Cs₂AgTlCl₆ is a semiconductor whose bandgap is around 1.96 eV. Eu₃Ag₂Ge₂Se₈ is a semiconductor with a bandgap of around 2.0 eV. Ag₂SrGeS₄'s bandgap is 1.73 eV. How wide is the bandgap in Ag₂S (monoclinic)? It's about 1.0 eV.